The bandgap of AlPtU is 0 eV, as it is metallic.

The bandgap in Al0.2Ga0.8Sb amounts to 0.94 eV.

The bandgap of MoAl2 is 0 eV, as it is metallic.

BaAl2S4 has a 4.1 eV bandgap.

LuAl3 is metallic, so its bandgap is 0 eV.

AuAl2 is a metallic conductor, and has no bandgap.

Ag2SrGeS4 is a semiconductor whose bandgap is about 1.73 eV.

With a bandgap of 1.9 eV, AgHgAsS3 is a semiconductor.

AgMnO2 is a semiconductor. Its bandgap is 1.43 eV.

AgInS2 (chalcopyrite)'s bandgap is approximately 1.9 eV.